Measured properties

Sr1.3Pb0.7GeSe4 (Ama2) | measured | band gap 1.65 eV
ZnCu2SiS4 (Pmn21, polarized absorption and surface photovoltage, along c) | measured | band gap 3.07 eV
Ba2GdSbO6 (Fm-3m, UV-Vis reflectance) | measured | band gap 4.46 eV
CdSnP2 (I-42d) | measured | band gap 1.17 eV
Zn0.94Cd0.06S (F-43m, film, Tauc plot of transmittance) | measured | band gap 3.68 eV
ZrSe2 (P-3m1, 1T) | measured | band gap 1.2 eV
FeSb2 (Pnnm, marcasite, electrical resistivity) | measured | band gap 0.03 eV
CdO (Fm-3m, film, ARPES) | measured | band gap 0.78 eV
CaF2 (Fm-3m) | measured | band gap 11.8 eV
LiCaMgSiN3 (C2/m, powder, UV/vis reflectance edge) | measured | band gap 4.6 eV
CsHf0.5W1.5O6 (Fd-3m, diffuse reflectance) | measured | band gap 3.5 eV
Ge0.15Sn0.85S (Pnma, nanostructure, diffuse reflectance) | measured | band gap 1.24 eV